According to lab measurements, Bi2TeI (C2/m, polycrystal, 8.1e+20 carriers per cm³, in the basal plane, Hall, 300 K) has a hole mobility of 2.3 cm²/(V s). According to lab measurements, GaSb0.953Bi0.047 (F-43m, 1.7e+17 carriers per cm³, Hall, 295 K) has a hole mobility of 313 cm²/(V s). According to lab measurements, Sr0.97K0.03Cu2O2 (I41/amd, film, 6.1e+17 carriers per cm³, Hall, 300 K) has a hole mobility of 0.46 cm²/(V s). According to lab measurements, LiZnAs (F-43m, 1e+17 carriers per cm³, Hall, 295 K) has a hole mobility of 30 cm²/(V s).